Values from experiment

Measurements on Re7Zr3 (P63/mmc, hexagonal C14 Laves phase, calorimetric) yield a Debye temperature of 240 K.